BaAl2O4 (P6322): Approximate Fe fraction x in Ba(Al1-xFex)2O4 at which replacing Al3+ by Fe3+ induces a structural transition to a modulated structure with wave vector q = 1/3 (undoped BaAl2O4 instead takes a q = 1/2 modulation below about 250 K) | measured | value 0.5 Fe fraction x of the Al sites